TlInGe2Se6 is a semiconductor with a bandgap of 2.38 eV.

In3GaAs4 is known to have a bandgap of around 0.57 eV.

In2FeS4 possesses a bandgap of 1.38 eV.

PbIn6Te10 possesses a bandgap of 1.08 eV.